| Compound | E_g (eV) |
|---|---|
| UPt₄Ge₁₂ | 0 |
| EuCdGeSe₄ | 2.25 |
| Cu0.735Ga0.71Ge0.285S2 | 2.11 |
| Ag₂PbGeS₄ | 1.68 |
| LaAl₂Ge₂ | 0 |
| SrAlGe | 0 |